Band gap
- Ta₇Fe₃B₈: 0 eV
- TaV₂: 0 eV
- K₂SrTa₂O₇: 3.8 eV
- CaTa₂O₆: 4.0 eV